Some typical values of the band gap are 1.14 eV for Y2Cl3, 0 eV for CuY, 1.8 eV for Y0.667Cu3Ti4O12, 6.6 eV for Y3Ga5O12, 0.88 eV for Cu3YSe3 and 7.5 eV for Cs2LiYCl6.